What is the band gap of NiTa₃S₆? It has none, as it is a metal. What is the band gap of SrNi₅As₃? It has none, as it is a metal.